Some typical values of the energy gap are 3.03 eV for ZnGeGaN3, 1.59 eV for copper germanium sulfide (Cu2GeS3), 3.47 eV for Cu6Ge6O18, 5.5 eV for Ca2Ge7O16, 2.32 eV for Ag2CdGeS4, 1.8 eV for cadmium germanium phosphide, 0.4 eV for Pb0.6Ge0.4Se, 0 eV for uranium digermanide (UGe2), 2.02 eV for Mg2GeSe4 and 3.67 eV for La4Ge3S6O6.